For RbPb₂Cl₂Br₃, the bandgap is around 3.62 eV. Bi₄ClI₃O₄ exhibits a bandgap of 1.81 eV.